For TlPbI3, the bandgap is around 2.3 eV. The bandgap of CsPbBr0.3Cl2.7 is 2.86 eV. Pb2.8SBr1.8I1.9 has a bandgap of 2.29 eV. The bandgap in Cs4PbBr6 amounts to approximately 3.9 eV. PbSb2S4 has a bandgap of 1.13 eV. Pb2NbO2(SeO3)2Cl is characterized by a bandgap of 3.67 eV. What is the bandgap of Pb3O4? It is 2.14 eV. Pb2Rh is metallic, so its bandgap is 0 eV. For MoRuP, the bandgap is zero. The bandgap of TaP is 0 eV, as it is metallic.